For CsHgBr3, the band gap is approximately 3.0 eV.

Hg2Cl2 is characterized by a band gap of approximately 3.5 eV.

With a band gap of 2.0 eV, mercury thioindate is a semiconductor.

What is the band gap of Tl2Hg3Te4? It is 0.9 eV.

E_g(TlHgCl3) = 2.74 eV.

E_g(BaHfN2) = 2.17 eV.